Tl2InGaTe4 ($E_g$ = 0.88 eV) is a semiconductor.

The bandgap of HgTlS2 is 1.28 eV.

Another example is Tl2Hg3Se4, with a bandgap of 1.57 eV.

$E_g$(TlGaSn2Se6) = 1.86 eV.

La3Tl is a metallic conductor, and has no bandgap.

Tl2SnSe3's bandgap is approximately 1.3 eV.